formula	net moment (experimental) [μB per formula unit]
FePt (P4/mmm)	3.4
As4U3 (I-43d, at 4 K, from the magnetisation, on a single crystal)	5.55
Fe5SiB2 (I4/mcm, at 5 K, from the magnetisation in 5 T, on a polycrystal)	9.06
Be2Fe (P63/mmc, at 5 K, by magnetisation measurements)	1.94
CeNi4Mn (F-43m, at 2 K, by magnetisation measurements)	4.94
FeCo (Pm-3m, at room temperature, by vibrating sample magnetometry, on an annealed powder)	4.85
Y2Ni7 (R-3m)	0.56
Fe3Si (Fm-3m, roughly)	4.8
LuFe2 (Fd-3m)	2.9
Fe3Sn (P63/mmc, at 2 K, by SQUID magnetometry, on a single crystal)	6.8
Fe4N (Pm-3m, from magnetisation measurements)	8.86
Eu2In (Pnma, a lower bound, at 5 K, by magnetisation in high fields, on a polycrystal)	14.4
EuB6 (Pm-3m)	7
STeU (Pnma, at 5 K, by magnetisation measurements, on a single crystal)	1.62
VFe (Pm-3m, roughly)	0.82
CeMnSi2 (Cmcm, extrapolated to infinite field, at 4.2 K, by magnetic measurements, on a polycrystal)	2
Co2TiGa (Fm-3m)	0.75
MnAlCu2 (Fm-3m, roughly, at 4 K, by vibrating-sample magnetometry, on single crystals)	3.6
GdN (Fm-3m, roughly, at a low temperature, by SQUID magnetometry, on an epitaxial film)	7
SmNiC2 (Amm2, roughly, along a, from the spontaneous magnetisation, on a single crystal)	0.32